Table 3. Band-gap energy of some solids
Material	$E_g$ (eV)
Mg3Sb1.5Bi0.5	0.28
magnesium ditantalate	4.28
magnesium nitride (Mg₃N₂)	2.8
magnesium titanium trioxide (MgTiO₃)	3.7